Measured properties

formula	Debye temperature (experimental) [K]
ThPdSn (P63mc, calorimetric)	200
V0.2Nb0.8 (Im-3m, calorimetric)	275